With an energy gap of 1.75 eV, Zr2.86N3.52O0.48 is a semiconductor. Ga3Zr5 is metallic, so its energy gap is 0 eV. The accepted value for the energy gap of ZrW2O8 is 4.0 eV. ZrSSe's energy gap is about 1.46 eV. Sb2Zr3 has no energy gap: it is a metal. ZrO2's energy gap is 5.8 eV. How wide is the energy gap in Zr0.8Ti0.2S3? It's approximately 1.65 eV. For ZnIn2Se4, E_g = 1.82 eV. ZnCd4Te5's energy gap is around 1.64 eV. For Zn0.05Cd0.95S, E_g = 2.48 eV.